K2ZnSe2 ($E_g$ = 3.4 eV) is a wide-gap material. KTaO3 (perovskite) is characterized by a band gap of 3.57 eV.